| Material | Band-gap energy (eV) |
|---|---|
| Co2FeGa | 0 |
| Fe | 0 |
| LiFeP2O7 | 2.58 |
| BaZr0.84Fe0.16O3 | 3.0 |
| FeCr2O4 | 2.5 |
| Fe2TiO4 | 2.12 |
| BiFeWO6 | 2.35 |
| KFe2As2 | 0 |
| PrFe4As12 | 0 |
| LaFe0.5Mo0.5O3 | 2.03 |